For AgBiSe₂, the band gap is about 0.6 eV. Bi₂Pt is a metal, with no band gap. The band gap of PbBi₄Te₇ (0.2 eV) is narrower than that of PbBiO₂Br (2.47 eV).